The bandgap in RbBe2BO3F2 amounts to approximately 8.18 eV. BaZn(SeO3)2 is a wide-gap material. Its bandgap is about 3.8 eV.